Some typical values of the band gap are 0 eV for In0.75Tl0.25 and 2.13 eV for TlErP2Se6.